| Compound | E_g (eV) |
|---|---|
| Cs₂HfCl₆ | 5.6 |
| CsGeB₃O₇ | 5.76 |
| Cs₂LiYCl₆ | 7.5 |
| CsPb2Cl3.57Br1.43 | 4.1 |
| CsZnLaTe₃ | 2.12 |
| Cs₂TiBr₂I₄ | 1.04 |